The band gap is 8.5 eV for CsMgCl3, 4.39 eV for CuAlCl4, 2.04 eV for Ca2CuO2Cl2 and 1.89 eV for NbS2Cl2.